Cu₆PS₅Br
Band gap: 2.2 eV

Cu₂MnGeS₄
Band gap: 2.21 eV

K₂Cu₂Sn₂Se₆
Band gap: 1.04 eV

Cu₂BaSnSeS₃
Band gap: 1.8 eV

Cu₂Lu
Band gap: 0 eV

Cu0.735Ga0.71Ge0.285S2
Band gap: 2.11 eV

Cu₃TiO₄
Band gap: 2.15 eV

RbCuZrSe₃
Band gap: 0.95 eV

CuInSe₂
Band gap: 1.02 eV

CuBr
Band gap: 2.99 eV